| Material | $E_g$ (eV) |
|---|---|
| TiIrSb | 2.4 |
| NpIr₂ | 0 |